{"formula": "ZrB2 (P6/mmm, polycrystal): Superconducting transition temperature with 4% of the Zr replaced by V (Zr0.96V0.04B2), the highest in the series; undoped ZrB2 does not superconduct", "source": "experimental", "value [K]": 8.7}
{"formula": "MnNi (Pm-3m, polycrystal): Martensite start temperature Ms (cubic B2 to 10M martensite on cooling) with 44% of the Mn replaced by Al (Ni50Mn28Al22), down from 970 K in undoped NiMn", "source": "experimental", "value [K]": 290}
{"formula": "AlNi (Pm-3m, polycrystal): Néel temperature of the antiferromagnetic component of B2 NiAl with 40% of the Al replaced by Mn (a ferromagnetic component coexists)", "source": "experimental", "value [K]": 181}
{"formula": "Cr2CdO4 (Fd-3m): Néel temperature of CdCr2O4 in zero field: below it the Cr spins order antiferromagnetically and the cubic cell becomes tetragonal with c > a", "source": "experimental", "value [K]": 8}
{"formula": "Eu(CoP)2 (I4/mmm, powder): Neel temperature of the antiferromagnetic (presumably helical) order of Eu in EuCo2P2 with 10% of Co replaced by Ni, down from 67.9 K undoped", "source": "experimental", "value [K]": 65.5}
{"formula": "Ni(HO)2 (P-3m1, nanostructure): Temperature of the zero-field-cooled susceptibility peak marking antiferromagnetic order (ferromagnetic layers stacked antiparallel) in β-Ni(OH)2 nanoplates, 2 K lower than the 26.5 K of a bulk-like sample in the same study", "source": "experimental", "value [K]": 24.5}
{"formula": "CuGeO3 (Pmma): Spin-Peierls ordering temperature (dimerization of the Cu chains) of CuGeO3 with 2.6% of the Cu replaced by Mg, against 13.3 K undoped", "source": "experimental", "value [K]": 8.8}
{"formula": "LiFeO2 (I41/amd): Néel temperature of cation-ordered tetragonal γ-LiFeO2, below which it is a collinear antiferromagnet with moments along [001], strong antiferromagnetic coupling between Fe ions within each (001) plane and only weak coupling between the planes", "source": "experimental", "value [K]": 315}
{"formula": "Mn2As2O7 (C2/m, powder): Néel temperature of Mn2As2O7, below which the Mn spins order as a three-dimensional antiferromagnet (from the maximum in dχ/dT)", "source": "experimental", "value [K]": 8.5}
{"formula": "MnCo2Ge (Fm-3m, polycrystal): Ferromagnetic Curie temperature with 60% of the Co replaced by Fe, Co0.8Fe1.2MnGe (down from 905 K without Fe)", "source": "experimental", "value [K]": 615}
{"formula": "Mo (Im-3m, polycrystal): Upper bracket on the melting temperature of Mo under a pressure of 31(3) GPa: the sample melted on heating to this temperature (+/-75 K) and was still solid at 3311(75) K; part of a melting curve that rises steeply with pressure", "source": "experimental", "value [K]": 3439}
{"formula": "GdNi5 (P6/mmm, powder): Ferrimagnetic compensation temperature (Gd and Co/Ni sublattice moments cancel) of GdCo2Ni3, 40% of Ni replaced by Co, from the magnetization minimum in 10 kOe", "source": "experimental", "value [K]": 323}
{"formula": "BW2 (I4/mcm, polycrystal): Superconducting transition temperature of W2B with half of the W atoms replaced at random by Re (WReB, same CuAl2-type structure); higher than the 3.22 K that the source quotes for pure W2B", "source": "experimental", "value [K]": 5.3}
{"formula": "Mn3Pt (Pm-3m, powder): Néel temperature (±10 K, collinear antiferromagnet to paramagnet) of undoped Mn3Pt, the Fe-free reference for the Fe-substituted alloys", "source": "experimental", "value [K]": 475}
{"formula": "InAs (F-43m, film): Ferromagnetic Curie temperature of InAs with Mn in place of 10.5% of the In", "source": "experimental", "value [K]": 82}
{"formula": "TiAu (Pmma, polycrystal): Antiferromagnetic Néel temperature at ambient pressure (0 GPa), the reference of a pressure series", "source": "experimental", "value [K]": 32.7}